{"formula": "K2PHO4 (Pna21, 300 K)", "source": "experimental", "unit cell": "a = 22.535 Å, b = 10.322 Å, c = 5.923 Å, 14.35 Å³ per atom"}
{"formula": "ErSi2Os2 (I4/mmm)", "source": "experimental", "unit cell": "a = 4.116 Å, c = 9.627 Å, 16.31 Å³ per atom"}
{"formula": "CdH5C5N4Cl3 (P21/c, 298 K)", "source": "experimental", "unit cell": "13.74 Å³ per atom"}
{"formula": "BaFe1.974Mo0.026As2 (Fmmm, doped, orthorhombic, 30 K)", "source": "experimental", "unit cell": "b = 5.561 Å, c = 12.955 Å"}
{"formula": "SbPH2F10 (P21/c, 130 K)", "source": "experimental", "unit cell": "13.20 Å³ per atom"}
{"formula": "La4Ni3O8 (I4/mmm)", "source": "experimental", "unit cell": "a = 3.971 Å, c = 26.106 Å, 13.72 Å³ per atom"}
{"formula": "C14H20Cl4N2O4U (P-1, 100 K)", "source": "experimental", "unit cell": "11.34 Å³ per atom"}
{"formula": "C12H24MnN6O2S4 (P21/c, 198 K)", "source": "experimental", "unit cell": "a = 11.189 Å, b = 7.351 Å, c = 13.827 Å"}
{"formula": "Ba3CoSb2O9 (P63/mmc)", "source": "experimental", "unit cell": "a = 5.853 Å, c = 14.445 Å, 14.29 Å³ per atom"}
{"formula": "VFeSb (F-43m, polycrystal, 300 K)", "source": "experimental", "unit cell": "a = 5.826 Å"}
{"formula": "Ba0.92Fe4Sb12.04 (Im-3)", "source": "experimental", "unit cell": "a = 9.201 Å"}
{"formula": "Ba2SmCu3O7 (Pmmm)", "source": "experimental", "unit cell": "a = 3.85 Å, b = 3.906 Å, c = 11.734 Å, 13.57 Å³ per atom"}
{"formula": "H3C3I3N2 (Pmmn, 295 K)", "source": "experimental", "unit cell": "a = 7.237 Å, b = 8.431 Å, c = 7.229 Å, 20.05 Å³ per atom"}
{"formula": "TePb (Fm-3m)", "source": "experimental", "unit cell": "a = 6.34 Å, 31.86 Å³ per atom"}
{"formula": "Na2AgSb (Cmcm)", "source": "experimental", "unit cell": "a = 9.292 Å, b = 7.903 Å, c = 5.773 Å, 26.50 Å³ per atom"}
{"formula": "Ca0.13Sr0.87Co1.96As2 (I4/mmm)", "source": "experimental", "unit cell": "a = 3.944 Å, c = 11.672 Å"}